Values from experiment

- TiO2 (P42/mnm, along c, 300 K): static permittivity (measured) 170
- Mg1.80Fe0.22SiO4 (Pnma, along a): static permittivity (measured) 7.6
- Ca4ErB3O10 (Cm, along a): static permittivity (measured) 9.5
- BiNb0.998V0.002O4 (Pnna): static permittivity (measured) 42